Sb1.97Cr0.03Te3's band gap is 0.17 eV.

E_g(MnCdTe2) = 2.1 eV.